Reported measurements

Measurements on C3H3Cl (P-1, 190 K) yield a unit cell of 11.2 Å³ per atom.

By experiment, one obtains for Ho2CoMnO6 (P21/c, powder, 295 K) a unit cell of a = 5.22 Å, b = 5.57 Å.

By experiment, one obtains for TiSe2 (P-3m1, powder, 1T) a unit cell of a = 3.54 Å, c = 6.01 Å.

By experiment, one obtains for NaH4CSNO2 (C2/c) a unit cell of 12.5 Å³ per atom.

Measurements on C2H3O2 (P21/c, 140 K) yield a unit cell of 8.6 Å³ per atom.

By experiment, one obtains for AlH3 (Pnnm, powder) a unit cell of a = 5.38 Å, b = 7.36 Å, c = 5.78 Å.

Measurements on Zn(IO3)2 (P21, powder) yield a unit cell of b = 5.13 Å.

By experiment, one obtains for Cu0.60In0.20Sn0.20 (P63/mmc, hexagonal eta, NiAs/Ni2In-type, 300 K) a unit cell of a = 4.25 Å, c = 5.16 Å.